Experimental results

Cu4GdIn (F-43m, roughly, of the Gd moments, for Gd) | experimental | Néel temperature 7 K
EuPdSn (Pnma, by neutron diffraction) | experimental | Néel temperature 15.5 K
EuTiO3 (I4/mcm, of the Eu moments, from the specific heat, on a single crystal, for Eu) | experimental | Néel temperature 5.5 K
Cl2Fe2O4Sr3 (I4/mmm) | experimental | Néel temperature 378 K
CeCu2Si2 (I4/mmm, roughly, by neutron diffraction, in crystals that order, where others only superconduct) | experimental | Néel temperature 0.8 K
U3Si6Pd20 (Fm-3m, by resistivity, specific heat and susceptibility, on a single crystal) | experimental | Néel temperature 19 K
Gd(CuSi)2 (I4/mmm, of the Gd moments, from the magnetic susceptibility, on a single crystal, for Gd) | experimental | Néel temperature 12.1 K
BaFe2As2 (I4/mmm, by neutron diffraction, on a single crystal) | experimental | Néel temperature 136 K
PrMn2Si2 (I4/mmm, of the Mn moments, for Mn) | experimental | Néel temperature 368 K
Sr2MgReO6 (I4/m, roughly, by magnetic susceptibility, on a polycrystal) | experimental | Néel temperature 55 K
TmTiGe (P4/nmm, of the Tm moments, by magnetic susceptibility, for Tm) | experimental | Néel temperature 15 K
Fe4O5 (Cmcm, roughly) | experimental | Néel temperature 320 K
LaYbO3 (Pnma, by magnetisation and neutron diffraction, on a powder) | experimental | Néel temperature 2.4 K
TbIrGe2 (Immm, roughly, of the Tb moments, with further transitions at 10 and 9 K, by heat capacity and magnetisation, on a polycrystal, for Tb) | experimental | Néel temperature 12 K
FeClO (Pmmn, by diffraction, susceptibility and heat capacity) | experimental | Néel temperature 81 K
Tb2Ni2In (Cmmm, of the Tb moments, by neutron diffraction, on a powder, for Tb) | experimental | Néel temperature 40 K